PtTl2 is a metal ($E_g$ = 0 eV). Take the forbidden gap of Tl2GeSe3 to be approximately 1.7 eV. The forbidden gap in Tl2SnSe3 amounts to around 1.3 eV. TlPb2Br3I2 is a semiconductor whose forbidden gap is 2.53 eV. What is the forbidden gap of PbTl2? It has none, as it is a metal. Tl2Ge2Se5 is characterized by a forbidden gap of around 2.0 eV.